Another example is Na2Zn2S3, with a bandgap of 3.6 eV.

The bandgap of Cu2ZnSn0.5Si0.5S4 (1.7 eV) is narrower than that of Mg0.27Zn0.73O (3.92 eV).

The bandgap of CaMgZnN2 is 2.45 eV.